C4H10N2O4 is an insulator whose gap is 5.1 eV.

The valence and conduction bands of Cs2HgSe2(H2O)2 are separated by 2.4 eV.